What is the forbidden gap of SnMo6S6Se2? It has none, as it is a metal. Another example is La3SnGa5O14, with a forbidden gap of 4.6 eV. Cu2CdSnS4 exhibits a forbidden gap of 1.38 eV. The conduction band of K2Hg3Sn2S8 lies about 2.4 eV above its valence band. The forbidden gap of SnSe is 0.9 eV. The forbidden gap in Ag8SnSe6 amounts to 0.82 eV. How wide is the forbidden gap in SnSe0.7Te0.3? It's 0.64 eV. The accepted value for the forbidden gap of Cs2SnCl6 is approximately 3.9 eV. For V3Sn, the forbidden gap is zero. The forbidden gap in Li2BaSnS4 amounts to 3.07 eV.